K2Ti4O9
Band gap: 3.54 eV

K2EuSiSe5
Band gap: 2.0 eV

Cs2KBiCl6
Band gap: 3.35 eV

KHgC4
Band gap: 0 eV

KTa0.5Nb0.5O3
Band gap: 3.6 eV

Kr
Band gap: 11.61 eV

LaRhP
Band gap: 0 eV

La7Pd3
Band gap: 0 eV

Ir2La
Band gap: 0 eV

LaRu2Si2
Band gap: 0 eV